Forbidden gap
- Bi1.1Sb0.9Te2S: 0.36 eV
- FeSb2Te: 0.27 eV
- Bi(SbTe2)3: 0.17 eV
- ScPdSb: 0.23 eV
- Na3Sb: 1.1 eV
- Ca5Sb2(NH)2: 1.88 eV